Another example is AgInSnSe4, with a band gap of approximately 0.94 eV.

The conduction band of Rb2SnCl6 lies around 4.42 eV above its valence band.

Another example is Cs2SnCl5.11Br0.89, with a band gap of 4.42 eV.

With a band gap of 2.23 eV, GeSnS3 is a semiconductor.